Ag8SiSe6's band gap is 0.97 eV. The conduction band of Ga2Se0.3Te2.7 lies around 1.15 eV above its valence band.